Laboratory data

composition, source, static permittivity
"Pb3O4 (P42/mbc, powder, 300 K)", experimental, 20